Experimental results

As measured, LiCoF4 (P21/c, powder) is found to have a unit cell of a = 5.447 Å, c = 5.54 Å. Rb2ThAs2O8 (P21/c, 293 K) was studied experimentally, and its unit cell equals 15.96 Å³ per atom. CsLiF2 (C2/c) was studied experimentally, and its unit cell equals 17.88 Å³ per atom. As measured, ZnO0.985F0.015 (P63mc, film) is found to have a unit cell of a = 3.24 Å, c = 5.196 Å. C4F12O5Sb2 (Cc) was studied experimentally, and its unit cell equals a = 12.322 Å, b = 13.867 Å, c = 9.443 Å. Ti0.99Hf0.01O2 (I41/amd, nanostructure) was studied experimentally, and its unit cell equals a = 3.792 Å, c = 9.52 Å. Ti0.75Hf0.25 (P63/mmc) was studied experimentally, and its unit cell equals a = 3.03 Å, c = 4.78 Å. As measured, Ti0.75Hf0.25 (P63/mmc) is found to have a unit cell of a = 3.04 Å, c = 4.8 Å. CuAs12P4S12Br (P31c, 295 K) was studied experimentally, and its unit cell equals a = 13.414 Å, c = 21.483 Å, 27.90 Å³ per atom. As measured, GeH12C6Se2Cl2 (Cmc21, 120 K) is found to have a unit cell of a = 9.049 Å, b = 11.602 Å, c = 10.61 Å, 12.11 Å³ per atom. CsSiB3O7 (Pna21, 293 K) was studied experimentally, and its unit cell equals a = 9.217 Å, b = 10.027 Å, c = 6.935 Å, 13.35 Å³ per atom. K2GeTe4 (P21/c) was studied experimentally, and its unit cell equals 37.42 Å³ per atom. CaCo2As2 (I4/mmm, ThCr2Si2-type collapsed tetragonal) was studied experimentally, and its unit cell equals c = 10.273 Å. As measured, CaMn2O4 (Pbcm, 300 K) is found to have a unit cell of a = 3.159 Å, b = 9.996 Å, c = 9.678 Å, 10.91 Å³ per atom. C8H20Al2B12Cl12 (C2/m, 160 K) was studied experimentally, and its unit cell equals a = 11.721 Å, b = 13.85 Å, c = 9.049 Å. Al (Fm-3m, 298 K) was studied experimentally, and its unit cell equals a = 4.05 Å, 16.60 Å³ per atom.